Table 4. Band gap of some solids
Material	$E_g$ (eV)
In3Sn	0
SiSn2S4	2.0
Pb0.97Sn0.03Se	0.24
Sr2SnS5	2.38
NaSnAs	0.65
cadmium tin diphosphide (CdSnP2)	1.17
Na8Sn2(Ge2S6)2	2.06
CsInSnS4	2.92
Ca3Co4Sn13	0
CsBa2SnS4Cl	2.6